Sr2Cu(ClO)2 has a band gap of 2.0 eV. What is the band gap of SrTiN2? It is 1.63 eV.